| Material | $E_g$ (eV) |
|---|---|
| Cd3Se3O10 | 4.39 |
| In2O3 | 2.8 |
| ScV0.2P0.8O4 | 4.18 |
| Bi4O5I2 | 2.18 |
| BiSnSbO6 | 2.83 |
| SrB4O7 | 10.33 |
| Li2B4O7 | 10.1 |
| FeNb2O6 | 2.08 |
| NiNb2O6 | 2.2 |
| YPO4 | 8.1 |